Lithium orthovanadate has an energy gap of 3.87 eV.

Strontium orthovanadate's energy gap is approximately 3.75 eV.

Vanadyl molybdate is characterized by an energy gap of 1.6 eV.

For tricalcium tungstate, the energy gap is 3.6 eV.

Sr3GeOSe4 possesses an energy gap of about 3.52 eV.

Strontia has a wider energy gap (5.8 eV) than Lu0.5Nd0.5VO4 (3.65 eV).

Gd4O4Se3 is a semiconductor. Its energy gap is around 1.46 eV.

For iron(III) vanadate (FeVO4), the energy gap is 2.1 eV.

Sr3Ge2O4Se3 possesses an energy gap of 2.96 eV.